Some typical values of the band gap are 2.3 eV for Li₂In₂GeSe₆, 2.81 eV for Zn₃In₂S₆, 2.28 eV for cadmium thioindate (CdIn₂S₄), 0.57 eV for In₃GaAs₄, 0 eV for In0.75Tl0.25, 2.25 eV for Al0.25Ga0.25In0.5P, 2.7 eV for Bi₂InNbO₇, 1.78 eV for CsCdInTe₃, 2.09 eV for Ga0.6In1.4Se3 and 2.8 eV for BaIn₂O₄.